| Compound | Bandgap (eV) |
|---|---|
| KBiSe2 (alloy) | 0.84 |
| K2Ag2GeSe4 | 2.0 |